Some typical values of the energy gap are 2.02 eV for Bi4Br3IO4, 1.3 eV for BiRhO3, 2.52 eV for Cs3Bi1.6Sb0.4Br9, 3.24 eV for NaBiMoWO8, 0.28 eV for Mg3Sb1.5Bi0.5, 1.2 eV for BiMn2O5, 0.1 eV for BiBr0.5I0.5, 2.52 eV for Hg4BiS2Cl5, 0.2 eV for Bi0.3Sb1.7Te3 and 1.25 eV for Ag2BiO3.